[lab-measured] TbPaO4 (Fm-3m): unit cell = a = 5.387 Å
[lab-measured] Dy10RuAl3 (P63/mmc): unit cell = a = 9.476 Å, c = 9.554 Å
[lab-measured] PIr2 (Fm-3m): unit cell = a = 5.535 Å, 14.13 Å³ per atom
[lab-measured] Sr3In11 (Immm, 170 K): unit cell = a = 4.926 Å, b = 11.212 Å, c = 14.247 Å, 28.10 Å³ per atom